The gap is 1.6 eV for BaSe3, 3.6 eV for Ba2CaWO6, 2.88 eV for BaGa2SiSe6, 2.34 eV for BaBiBS4, 1.0 eV for BaGe2 and 1.88 eV for Ba4Hf1.056Zr2.944S12.